What is the energy gap of C₇H₈N₂O₂? It is 2.49 eV. Lanthanum hafnium oxynitride (LaHfO₂N) exhibits an energy gap of approximately 3.35 eV. Another example is gallium nitride, with an energy gap of 3.4 eV. Lanthanum tantalum oxynitride has a 2.0 eV energy gap.